SrPtAs is metallic, so its band gap is 0 eV. For arsenic (As), the band gap is 0.3 eV. V₃As is a metal (E_g = 0 eV). The conduction band of thallium arsenic selenide (Tl₃AsSe₃) lies about 1.3 eV above its valence band. For RhAsSb, the band gap is around 0.4 eV. For OsAsS, E_g = 1.3 eV. Cs₂SnAs₂Se₉ is a semiconductor with a band gap of 1.45 eV. E_g(silicon monoarsenide) = 1.45 eV. NdCoAsO is a metallic conductor, and has no band gap. E_g(Tl₃AsS₄) = 1.8 eV.